Band gap
- GdFe2BiO6: 1.8 eV
- PbBi2Nb2O9: 2.88 eV
- SrFBiS2: 1.07 eV
- BiMn2O5: 1.2 eV
- Sr3.00N0.97O0.050Bi1.060: 0.89 eV
- BiSeBr: 1.5 eV
- Bi1.5Sb0.5YO4Cl: 2.1 eV
- Bi2Te2S: 0.22 eV
- Bi4BrI3O4: 1.78 eV
- BiMnO3: 0.9 eV